Forbidden gap
- MoRe: 0 eV
- ReSi: 0 eV
- ReSeS: 1.39 eV
- Hf₅Re₂₄: 0 eV
- Mo₃Re: 0 eV
- Zr₅Re₂₄: 0 eV